Band gap
- KTa0.5Nb0.5O3: 3.6 eV
- Nb₃B₄: 0 eV
- La3Ga5.5Nb0.5O14: 3.95 eV
- Ba0.4Sr0.6Nb2O6: 3.35 eV